Experiments find that Sn2SbS2I3 (Cmcm, powder, diffuse reflectance) has a band gap of 1.6 eV. Experiments find that NiBr2 (R-3m, film, 1 layer, constant-current STS, 6 K) has a band gap of 3.4 eV.